The gap is 5.1 eV for CdSiO3, 1.74 eV for CdSe, 3.26 eV for Li2CdSnS4, 0.8 eV for CdGa4Sb4Te, 1.8 eV for CdGeP2, 1.78 eV for CsCdInTe3, 1.55 eV for CdSiAs2, 1.82 eV for Zn0.11Cd0.89Se, 2.1 eV for MnCdTe2 and 1.95 eV for Cd4SiSe6.